Laboratory data

compound	value (experimental) [A]
NiAs (P63/mmc, powder): Lattice constant b of the orthorhombic Cmc21 superstructure of NiAs at room temperature (sqrt(3) times a of the hexagonal P63/mmc subcell)	6.267
BaZrO3 (Pm-3m, powder, 300 K): Distance from Zr to a Ti atom on the neighbouring octahedral site at 300 K in cubic BaZr0.35Ti0.65O3 (65% of Zr replaced by Ti), ±0.02 Å and the same at 70% and 75% Ti; shorter than the 4.192 Å Zr-Zr spacing of undoped BaZrO3	4.07
La2O3 (Ia-3, powder): Lattice constant c of La2O3 in the hexagonal A-type phase (P-3m1, one formula unit per cell), the stable alternative to the cubic Ia-3 phase	6.1361
SiO2 (P3221): Lattice constant c of alpha-quartz under 1.97 GPa of hydrostatic compression; it shrinks from 5.40427 A at ambient pressure	5.3407
BaTiO3 (R3m, film): Out-of-plane lattice spacing of the BaZrO3 layers in a (001) BaTiO3/BaZrO3 superlattice of period 11 nm (nominally 60% BaZrO3 by thickness) at room temperature; longer than bulk BaZrO3's 4.192 A because the layers are compressed in plane	4.22
NbBO4 (I41/amd): Length of the four longer metal-oxygen bonds of the (Nb,Ta)O8 dodecahedron, averaged over Nb and Ta, in zircon-type NbBO4 with about 48% of the Nb replaced by Ta (earlier work quoted for comparison: 2.095 A in NbBO4, 2.099 A in TaBO4)	2.098
KBe2BO3F2 (R32, powder, 295 K): Lattice constant c (hexagonal axes, six formula units) of the centrosymmetric R-3c polymorph of KBe2BO3F2, at ambient pressure and room temperature; the R32 phase (three formula units) measured in the same work has c = 18.60 A, so the cell is doubled along c	37.11
BaTiO3 (Pm-3m, film, 48 nm): Out-of-plane cell length of the BaTiO3 layers in a (001) (BaTiO3)6/(SrTiO3)6 superlattice coherent with SrTiO3, taken from X-ray peaks with the SrTiO3 layers assumed to keep their bulk spacing (bulk tetragonal BaTiO3 has c = 4.038 A); grown at 0.30 A/pulse, and growth defects probably add to the expansion	4.234